| Compound | $E_g$ (eV) |
|---|---|
| CsPb2Br5 | 3.4 |
| cesium hexachloroplatinate | 2.16 |
| CsAu(IO3)4 | 2.6 |
| caesium bismuth telluride | 0.1 |
| Cs3(Sb0.43Bi0.57)2Br9 | 2.11 |
| Cs2KBiCl6 | 3.35 |